Band gap
- Ba2As2Se5: 1.45 eV
- platinum diarsenide (PtAs2): 0.5 eV
- vanadium arsenide (VAs): 0 eV
- EuAuAs: 0 eV
- OsAsS: 1.3 eV
- AgAsS2: 2.08 eV